Laboratory data

Cr2GeC (P63/mmc, down to 2 K, by SQUID magnetometry, on a polycrystal) | experimental | magnetic order none
UPt3 (P63/mmc, k = (1/2, 0, 0), with tiny moments, by neutron diffraction) | experimental | magnetic order antiferromagnetic
EuGePd (P21/c, by magnetic susceptibility, at low temperature) | experimental | magnetic order antiferromagnetic
EuP2Rh2 (I4/mmm, on a polycrystal, at low temperature) | experimental | magnetic order antiferromagnetic
CaFeAsF (Cmme, powder, orthorhombic Cmma) | experimental | magnetic order antiferromagnetic
Co2MnSn (Fm-3m, at 5 K, by magnetometry, on a polycrystal) | experimental | magnetic order ferromagnetic
CeSb (Fm-3m, with up-up-down-down layers, k = (0, 0, 1/2), at 5.6 K, by neutron diffraction, on a single crystal) | experimental | magnetic order antiferromagnetic
NiBiO3 (P-1, on a polycrystal) | experimental | magnetic order antiferromagnetic
Th6Mn23 (Fm-3m, a Pauli paramagnet) | experimental | magnetic order none
EuZnAsF (P4/nmm, powder, ZrCuSiAs-type (1111) tetragonal, 1.5 K) | experimental | magnetic order antiferromagnetic
YbFeO3 (Pnma, of the Fe moments, in a G-type pattern, slightly canted, for Fe) | experimental | magnetic order antiferromagnetic
Cr2Si2Th (I4/mmm, at 1.5 K, by neutron diffraction, on a powder) | experimental | magnetic order antiferromagnetic
FeN (F-43m, at 4.2 K, by Mössbauer spectroscopy) | experimental | magnetic order none
CsMnF3 (P63/mmc, at low temperature) | experimental | magnetic order antiferromagnetic
Sr2FeMoO6 (I4/mmm, with small Mo moments opposite to those of Fe, by neutron diffraction, on a powder) | experimental | magnetic order ferrimagnetic
USi2Ir2 (P4/nmm, down to 1.8 K, from susceptibility and heat capacity, on a single crystal) | experimental | magnetic order antiferromagnetic
U2N3 (Ia-3, with k = (0, 0, 1), by resonant x-ray scattering, on an epitaxial film, at low temperature) | experimental | magnetic order antiferromagnetic
SmAlGe (I41md, LaPtSi-type tetragonal) | experimental | magnetic order antiferromagnetic
TbAl (Pbcm, in a non-collinear pattern, by neutron diffraction, at low temperature) | experimental | magnetic order antiferromagnetic
FeSn2 (I4/mcm, at 300 K, by neutron diffraction, on a powder) | experimental | magnetic order antiferromagnetic
Ca3Ru2O7 (Cmc21, orthorhombic bilayer ruthenate) | experimental | magnetic order antiferromagnetic
C2Fe5 (C2/c) | experimental | magnetic order ferromagnetic
Sr3Ru2O7 (Ccce) | experimental | magnetic order none
GdFe2Zn20 (Fd-3m, cubic CeCr2Al20 type) | experimental | magnetic order ferromagnetic
CaCu2O3 (Pmmn, at 12 K, by neutron diffraction, on a single crystal) | experimental | magnetic order antiferromagnetic
MnPt5P (P4/mmm, powder, layered tetragonal, 9 K) | experimental | magnetic order antiferromagnetic
UTl3 (Pm-3m, at low temperature) | experimental | magnetic order antiferromagnetic
AuGeNd (P63mc, by magnetic susceptibility, at low temperature) | experimental | magnetic order antiferromagnetic
HoCr2Si2 (I4/mmm, of the Cr moments, for Cr) | experimental | magnetic order antiferromagnetic
GeRhYb (Pnma, at low temperature) | experimental | magnetic order antiferromagnetic
Co2MnSi (Fm-3m, powder, L2_1 full Heusler, 298 K) | experimental | magnetic order ferromagnetic
EuPd2Si1.79Ge0.21 (I4/mmm, ThCr2Si2-type tetragonal) | experimental | magnetic order antiferromagnetic